With a band gap of approximately 1.72 eV, KEuSiS4 is a semiconductor. The accepted value for the band gap of erbium orthochromite (ErCrO3) is 3.28 eV.